Experiment gives CuPO3F (P-1, 120 K) a unit cell of 13.04 Å³ per atom.
Experiment gives SrIrO3 (Pnma, orthorhombic perovskite, Pnma setting) a unit cell of a = 5.6 Å, b = 7.89 Å, c = 5.58 Å.
Experiments find that Zr0.9Eu0.1O1.95 (P42/nmc, doped, tetragonal) has a unit cell of a = 3.606 Å, c = 5.185 Å.
Experiment gives YMg (Pm-3m) a unit cell of a = 3.789 Å, 27.20 Å³ per atom.
Experiment gives EuVO4 (I41/amd, powder) a unit cell of a = 7.236 Å, c = 6.366 Å.
Experiment gives Sr2NCl (R-3m) a unit cell of a = 3.889 Å, c = 20.898 Å, 22.81 Å³ per atom.
Experiment gives Sr2NbAlO6 (Fm-3m) a unit cell of a = 7.786 Å.
Experiments find that H12AuC4N (P4/nmm, 93 K) has a unit cell of a = 7.599 Å, c = 5.433 Å, 8.71 Å³ per atom.
Experiments find that NiC6ON2H4Cl2 (P2/c, 293 K) has a unit cell of 11.98 Å³ per atom.
Experiments find that H2CN2 (Pna21, 200 K) has a unit cell of a = 13.731 Å, b = 4.955 Å, c = 18.029 Å, 10.22 Å³ per atom.
Experiments find that Rb2Mn2S3O12 (P213, 294 K) has a unit cell of a = 10.214 Å, 14.02 Å³ per atom.
Experiments find that K8HfMo6O24 (P21/c) has a unit cell of 17.63 Å³ per atom.
Experiment gives La2PdGa12 (P4/nbm, 293 K) a unit cell of c = 15.554 Å.
Experiment gives Nb2AlC (P63/mmc, powder) a unit cell of c = 13.878 Å.
Experiments find that CH4O2N4 (P-1, 150 K) has a unit cell of 9.42 Å³ per atom.
Experiment gives USeO5 (P21/m) a unit cell of a = 5.408 Å, b = 9.278 Å, c = 4.255 Å.
Experiments find that Rb3Ti3Te11 (P21/c, 153 K) has a unit cell of 34.52 Å³ per atom.
Experiment gives Ag2W2O7 (P-1) a unit cell of a = 6.033 Å, b = 7.051 Å, c = 7.735 Å.
Experiment gives Cs2MgH12S2O14 (P21/c, 293 K) a unit cell of 11.77 Å³ per atom.
Experiments find that Ba8Bi4H2O (I4/mmm) has a unit cell of a = 5.191 Å, c = 38.376 Å.
Experiment gives Al2Si3H3O12 (P21) a unit cell of 13.53 Å³ per atom.
Experiments find that Rb3NaBe2F8 (P-3m1) has a unit cell of a = 5.805 Å, c = 7.556 Å, 15.75 Å³ per atom.
Experiments find that NiCl2C8H8N4 (I4/mmm, powder, tetragonal layered, 298 K) has a unit cell of a = 7.043 Å, c = 10.741 Å.
Experiment gives PrTi2Al20 (Fd-3m, 298 K) a unit cell of a = 14.725 Å, 17.35 Å³ per atom.
Experiments find that BH6C6IO2 (P-1, 193 K) has a unit cell of 12.37 Å³ per atom.
Experiments find that Pt0.961Bi0.039 (Fm-3m, film, 4 nm) has a unit cell of a = 3.956 Å.
Experiment gives H7C3SN2O2 (P-1, 100 K) a unit cell of 10.37 Å³ per atom.
Experiments find that CaRbFe4As4 (P4/mmm) has a unit cell of a = 3.876 Å, c = 13.104 Å.
Experiments find that Mg3B7ClO13 (Pca21) has a unit cell of a = 8.55 Å, b = 8.55 Å, c = 12.091 Å, 9.21 Å³ per atom.
Experiments find that NbMn2 (P63/mmc, C14 Laves, MgZn2-type, 100 K) has a unit cell of a = 4.88 Å, c = 7.98 Å.
Experiments find that Ge (Fd-3m, 298 K) has a unit cell of a = 5.657 Å, 22.63 Å³ per atom.
Experiment gives NaNbO3 (P2221) a unit cell of a = 5.504 Å, b = 5.568 Å, c = 15.52 Å, 11.89 Å³ per atom.